As measured, GaFe3Te2 (P63/mmc) is found to have a unit cell of a = 4.079 Å, c = 16.09 Å. Ca3In4Ni8 (P63mc) was studied experimentally, and its unit cell equals a = 8.989 Å, c = 7.522 Å, 17.55 Å³ per atom. As measured, CeB8ClO20 (P21/c, 100 K) is found to have a unit cell of 12.76 Å³ per atom. ZnSiO3 (C2/c) was studied experimentally, and its unit cell equals 11.05 Å³ per atom. As measured, PrCuS2 (P21/c) is found to have a unit cell of 20.10 Å³ per atom. KNO3 (R3m, 298 K) was studied experimentally, and its unit cell equals a = 5.47 Å, c = 8.992 Å, 15.53 Å³ per atom. Sn0.773Pt0.227O2 (P42/mnm, film) was studied experimentally, and its unit cell equals a = 4.71 Å, c = 3.19 Å. As measured, ZrGe2 (Cmcm) is found to have a unit cell of a = 3.789 Å, b = 14.975 Å, c = 3.761 Å.